Ba₂Cd₂Cu₂S₅ is known to have a band gap of approximately 2.21 eV. The band gap in Cs₄CuSb₂Cl₁₂ amounts to about 1.0 eV. CuGa₃Se₅ is a semiconductor. Its band gap is 1.82 eV. The accepted value for the band gap of CuIn2Se3.5 is about 1.22 eV. Cu₃LuS₃ exhibits a band gap of 1.5 eV. Consider Ba₃In₂Cu₂Se₂O₅, which has a band gap of 1.32 eV.